LuB₂Ru₃ has a gap of 0 eV. It is a metal.

Li₄SnS₄ possesses a gap of 3.54 eV.

How wide is the gap in LiBaF₃? It's 9.8 eV.

For C₆Li, the gap is zero.

It takes about 3.65 eV to lift an electron across the gap of Li₅AlSe₄.

Take the gap of Li₂MnSn₃S₈ to be around 1.28 eV.